What is the forbidden gap of CdSiO₃? It is 5.1 eV.

CsAgCdS₂ is a semiconductor with a forbidden gap of around 2.42 eV.

Li₂CdSnS₄ is known to have a forbidden gap of around 3.26 eV.

For CdP₂, the forbidden gap is 2.02 eV.

The valence and conduction bands of AgCdAsS₃ are separated by 2.2 eV.

Li₄CdGe₂S₇ has a forbidden gap of around 3.6 eV.

How wide is the forbidden gap in Cd0.99Be0.01Te? It's around 1.53 eV.

Another example is Cu₂CdSnSe₄, with a forbidden gap of about 0.94 eV.

The valence and conduction bands of CdBr₂ are separated by approximately 4.5 eV.

The forbidden gap in Cs₂CdGe₃Se₈ amounts to about 2.49 eV.